Experimental results

composition, source, unit cell
Al3Ti0.81Sc0.19 (I4/mmm), experimental, "a = 3.849 Å, c = 8.583 Å"
K3Nb8O21 (P63/mcm), experimental, "a = 9.153 Å, c = 12.066 Å, 13.68 Å³ per atom"
"GaAgI4O12 (P-1, 298 K)", experimental, 14.57 Å³ per atom
YBa2Cu3.92Li0.08O8 (Cmmm), experimental, b = 27.23 Å
BaMn(CO3)2 (R-3m), experimental, "a = 5.083 Å, c = 17.28 Å"
BeAgPO4 (P21/c), experimental, 11.12 Å³ per atom
ZnCu2SnSe4 (I-42m), experimental, "a = 5.696 Å, c = 11.385 Å"
Mn2GaNi (F-43m), experimental, a = 5.907 Å
"Er26Ru8In9 (P4/mbm, polycrystal)", experimental, a = 11.709 Å
TbCoSi2 (Cmcm), experimental, "a = 4.041 Å, b = 16.282 Å, c = 3.972 Å, 16.33 Å³ per atom"
"CaV0.67W0.33O3 (Pnma, orthorhombic perovskite, GdFeO3 type, disordered B site, Pnma setting)", experimental, "a = 5.471 Å, b = 7.681 Å, c = 5.406 Å"
"KNaNbOF5 (P4/nmm, 100 K)", experimental, "a = 5.914 Å, c = 8.511 Å"